Hg3NbF6 is a metal ($E_g$ = 0 eV). Consider Cd0.2945Hg0.7055Te, which has a band gap of about 0.22 eV. The band gap is 2.12 eV in PbHg3Ti4O12, against 1.56 eV in BaHgSe2. Another example is HgBr2, with a band gap of approximately 3.6 eV. CsHgBr3 is a semiconductor. Its band gap is 3.0 eV. Hg3Mg5 is a metallic conductor, and has no band gap. Cs2Hg6S7 and HgI have band gaps of 1.63 and 2.37 eV, respectively. Take the band gap of HgI2 (tetragonal) to be 2.13 eV.